Sr2ScO3F (E_g = 5.38 eV) is an insulator.

It takes 3.0 eV to lift an electron across the bandgap of molybdic oxide (MoO3).

RbTiPO5 is characterized by a bandgap of around 3.35 eV.

Going from Cu2PbO2 to Ti0.99Cu0.01O2, the bandgap rises from 1.7 eV to 3.08 eV.

The conduction band of tristrontium aluminate (Sr3Al2O6) lies 6.3 eV above its valence band.

BYNO is a wide-gap material with a bandgap of about 3.8 eV.

La2O2SO4 is known to have a bandgap of approximately 5.3 eV.

Take the bandgap of trivanadium pentoxide to be around 0.62 eV.

Samarium oxide's bandgap is 5.0 eV.